composition & method & magnetic order \\
\hline
NdBi (Fm-3m, of type I, with a propagation vector along [001], at low temperature) & experiment & antiferromagnetic \\
Li2IrO3 (Fddd, in an incommensurate spiral, at 5 K, by resonant x-ray scattering, on a single crystal) & experiment & antiferromagnetic \\
GdSb (Fm-3m, rocksalt) & experiment & antiferromagnetic \\
Ba3ZnRu2O9 (P63/mmc, down to 0.037 K) & experiment & none \\